Laboratory data

HfMn6Sn6 (P6/mmm, powder, 300 K) | experimental | unit cell a = 5.449 Å, c = 8.977 Å
Mn3InN0.89 (Pm-3m, 295 K) | experimental | unit cell a = 4.012 Å